Laboratory data

| formula | unit cell, lab-measured |
|---|---|
| Dy2Ge2O7 (P41212) | a = 6.828 Å, c = 12.43 Å |
| PbTe (Fm-3m) | a = 6.45 Å |
| CaNd7Fe8O24 (P1) | 11.78 Å³ per atom |
| CaH2C2O5 (C2/m, 328 K) | 10.95 Å³ per atom |
| CoSb3 (Im-3, powder, skutterudite) | a = 9.034 Å |
| H7C6SNO (P-1, 120 K) | 10.42 Å³ per atom |
| C12H8FN3 (P-1, 120 K) | 9.83 Å³ per atom |
| Na3Ca3GaP4 (P63mc, 200 K) | a = 9.174 Å, c = 7.035 Å, 23.31 Å³ per atom |
| ZnSnN2 (P63mc) | a = 3.39 Å, c = 5.46 Å |
| CsB3H3 (Fm-3m) | a = 9.564 Å, 15.62 Å³ per atom |
| Nb (Im-3m) | a = 3.299 Å |
| Y5Fe2Te2 (Cmcm) | a = 3.959 Å, b = 15.057 Å, c = 15.216 Å, 25.20 Å³ per atom |
| Ca4Sb2O (I4/mmm) | a = 4.677 Å, c = 16.342 Å, 25.53 Å³ per atom |
| W0.98Ni0.01Fe0.01 (Im-3m, body-centred cubic solid solution) | a = 3.155 Å |
| EuMnBi2 (I4/mmm, tetragonal SrMnBi2-type, 3 K) | a = 4.512 Å |
| Ba0.8Sr0.2RuO3 (P63/mmc, 6-layer polytype) | a = 5.687 Å, c = 14.012 Å |
| PrAgZnAs2 (P-3m1) | a = 4.28 Å, c = 6.913 Å |
| V4CoH4C4N2O10 (Cmcm, 293 K) | a = 14.311 Å, b = 6.997 Å, c = 11.499 Å, 11.51 Å³ per atom |
| Er2Ni3B6 (Cmmm) | a = 7.701 Å, b = 8.632 Å, c = 3.462 Å, 10.46 Å³ per atom |
| NaZn13 (Fm-3c) | a = 12.273 Å |
| MnP4O11 (P21/c) | 13.73 Å³ per atom |
| CsPbI2Br (P21/m, 295 K) | 48.16 Å³ per atom |
| LiWF6 (R-3, powder) | a = 5.234 Å, c = 13.606 Å |
| Fe2Mo3O8 (P63mc, powder, hexagonal kamiokite, paramagnetic, 300 K) | a = 5.773 Å, c = 10.054 Å |